Laboratory data

| compound | unit cell, measured |
|---|---|
| ScAlAg2 (Fm-3m) | a = 6.564 Å |
| GaTe (C2/m) | 29.94 Å³ per atom |
| Ni3Sn (Pm-3m) | a = 3.734 Å |
| KZnAs (P63/mmc) | a = 4.23 Å, c = 10.234 Å, 26.43 Å³ per atom |